In₂Te₃
Bandgap: 1.0 eV

Zn₂In₂O₅
Bandgap: 2.9 eV

InTe
Bandgap: 0.22 eV

In₄Se₃
Bandgap: 0.65 eV

YPtIn
Bandgap: 0 eV

AuIn₅Te₈
Bandgap: 0.77 eV

AgInSe₂
Bandgap: 1.23 eV

CeIn₂Ni₉
Bandgap: 0 eV

AgInTe₂
Bandgap: 0.96 eV

LaInPt
Bandgap: 0 eV